Band gap
- PbGa4S7: 3.08 eV
- FeGa2.724Al0.276: 0.42 eV